IrOsY is metallic, so its band gap is 0 eV.

The valence and conduction bands of Ba₃Y₄O₉ are separated by around 5.59 eV.

For YGG (Y₃Ga₅O₁₂), E_g = 6.6 eV.

Ir₂Y is a metal, with no band gap.